KTbSe₄ is a semiconductor with a forbidden gap of approximately 1.65 eV.

What is the forbidden gap of potassium hexaiodotellurate(IV) (K₂TeI₆)? It is 1.38 eV.

K₆CdTe₄ has a 2.51 eV forbidden gap.

K₂Ag₂GeSe₄ is characterized by a forbidden gap of around 2.0 eV.

The conduction band of potassium chlorate(VII) (KClO₄) lies 6.0 eV above its valence band.

KSb₅S₈ has a wider forbidden gap (1.82 eV) than K₂Hg₆S₇ (1.51 eV).

K₂Hg₃Ge₂S₈ has a wider forbidden gap (2.7 eV) than K₄Ce₂Ta₁₀O₃₀ (2.3 eV).

The forbidden gap in K₂BaP₂S₆ amounts to about 4.1 eV.